How wide is the band gap in BaSe? It's around 3.7 eV.

With a band gap of around 2.23 eV, LaS0.108Se0.892F is a semiconductor.

ZnCr₂Se₄ ($E_g$ = 1.28 eV) is a semiconductor.

For Tb₄Ti(SeO)₄, $E_g$ = 0.33 eV.

Zr₂SeC is a metallic conductor, and has no band gap.

Consider Ga2Se1.2Te1.8, which has a band gap of about 1.3 eV.